Tl3AsS4
Bandgap: 1.8 eV

Ba3Sc1.5In0.5O5Cu2S2
Bandgap: 2.8 eV

Ag3CuS2
Bandgap: 1.05 eV

Ba3Zr2S7
Bandgap: 1.28 eV

KCu4S3
Bandgap: 0 eV

Cd4GeS6
Bandgap: 2.52 eV

Li2PbGeS4
Bandgap: 2.41 eV

La2CuSbS5
Bandgap: 2.06 eV

KHfCuS3
Bandgap: 1.7 eV

RbCuZrS3
Bandgap: 1.44 eV